Another example is KZn2BO3Br2, with a bandgap of 5.93 eV. BiBr0.5I0.5 (E_g = 0.1 eV) is a narrow-gap material.